Going from Sr2InO3CuSe to Sr5Nb4O15, the forbidden gap rises from 1.88 eV to 4.04 eV.